formula	unit cell (measured)
ScPt3 (Pm-3m)	a = 3.954 Å, 15.45 Å³ per atom
Na2IrO3 (C2/m, monoclinic honeycomb)	a = 5.427 Å, b = 9.395 Å, c = 5.614 Å
TlV3O8 (P21/m, 110 K)	c = 7.732 Å
UCo (I213)	a = 6.356 Å, 16.05 Å³ per atom
CuC6N3ClO2 (Pca21)	a = 24.97 Å, b = 4.009 Å, c = 9.116 Å, 17.55 Å³ per atom
PbBi4Te7 (P-3m1)	a = 4.409 Å, c = 24 Å
BaGe2P2 (P42mc)	a = 7.618 Å, c = 8.5 Å, 24.66 Å³ per atom
ZnH14C4S2N6Cl2 (P212121, 293 K)	a = 9.402 Å, b = 10.121 Å, c = 13.71 Å, 11.25 Å³ per atom